Experimental results

formula, source, unit cell
"C5H2OS2 (P-1, 173 K)", measured, 12.97 Å³ per atom